The accepted value for the energy gap of CaFe₂O₄ is around 1.9 eV.

FeZnMo₃O₈ has an energy gap of 1.2 eV.

The valence and conduction bands of FeNb₂O₆ are separated by 2.08 eV.

YOF has a wider energy gap (7.2 eV) than FeGa2.466Al0.534 (0.35 eV).

U₃F₁₂(H₂O) is a wide-gap material with an energy gap of 3.8 eV.